SrTa2O6 (orthorhombic) is a wide-gap material. Its band gap is 4.4 eV.

Sr5Ta4O15 has a 4.75 eV band gap.

Sr3SiO exhibits a band gap of 0.84 eV.

Strontium yttrium oxide (SrY2O4) is an insulator whose band gap is about 6.1 eV.

SrAlSiH is known to have a band gap of 0.63 eV.

Strontium aluminate (SrAl2O4) possesses a band gap of 6.5 eV.